Reported measurements

In the laboratory, La2MgTiO6 (P21/c, powder) shows a static permittivity of 28.